Cs2SnI2Cl2 has a band gap of about 2.62 eV.

Consider BiOBr0.375I0.625, which has a band gap of 1.76 eV.

Antimony(III) iodide (SbI3) possesses a band gap of approximately 2.3 eV.

The valence and conduction bands of Hg3AsSe4I are separated by approximately 2.13 eV.